The bandgap of Tl0.8In0.8Sn0.2Se2 is 1.79 eV.

TlGaSn₂Se₆ is known to have a bandgap of about 1.86 eV.

For Cs₂AgTlCl₆, the bandgap is around 1.96 eV.

AgTlS₂ is known to have a bandgap of around 1.1 eV.